| Crystal | Eg (eV) |
|---|---|
| LaVO3 | 1.1 |
| Sr2ZnO2Cl2 | 3.66 |